Table 7. Forbidden gap of some solids
Material	E_g (eV)
UB2C	0
silicon triboride (SiB3)	2.0
scandium diboride (ScB2)	0
strontium tetraborate (SrB4O7)	10.33
ThNi2B2C	0
Rh7B3	0